Reported measurements

Measurements on Sr2NbInO6 (P21/c, powder) yield a unit cell of a = 5.735 Å, b = 5.742 Å.
By experiment, one obtains for Yb2SnGe2 (P4/mbm) a unit cell of a = 7.403 Å, c = 4.353 Å.
Measurements on RbCdN3O6 (Pm-3) yield a unit cell of a = 5.375 Å, 14.12 Å³ per atom.
By experiment, one obtains for ScU3Sb5 (P63/mcm, 293 K) a unit cell of a = 9.214 Å, c = 6.194 Å, 25.30 Å³ per atom.
By experiment, one obtains for In1.8Sn0.2O3 (R-3c) a unit cell of a = 5.474 Å, c = 14.522 Å.
By experiment, one obtains for HoAl2Pd5 (I4/mmm, polycrystal) a unit cell of a = 4.096 Å, c = 14.735 Å.
Measurements on Ag2PdO2 (Immm, powder) yield a unit cell of a = 3.008 Å.
By experiment, one obtains for AgSn0.5Sb0.5Se2 (Fm-3m, 295.6 K) a unit cell of a = 5.747 Å.
Measurements on C9H6FeO8 (P-1, 100 K) yield a unit cell of 11.81 Å³ per atom.
Measurements on Li3P (P63/mmc, powder, 293 K) yield a unit cell of a = 4.254 Å.
By experiment, one obtains for Mn0.85Fe0.15NiGe (P63/mmc, 300 K) a unit cell of a = 4.076 Å, c = 5.337 Å.
Measurements on LaB6 (Pm-3m, powder, cubic hexaboride, 300 K) yield a unit cell of a = 4.157 Å.
Measurements on CaV3O7 (Pnma, 200 K) yield a unit cell of a = 10.426 Å, b = 10.367 Å, c = 5.291 Å, 13.00 Å³ per atom.
Measurements on Cu5Se2Cl2O8 (P21/c) yield a unit cell of 14.04 Å³ per atom.
By experiment, one obtains for Th2Ta2O9 (C2221) a unit cell of a = 11.591 Å, b = 15.497 Å, c = 7.403 Å, 12.79 Å³ per atom.
By experiment, one obtains for C4H4N3Cl (P21/c, 294 K) a unit cell of 11.87 Å³ per atom.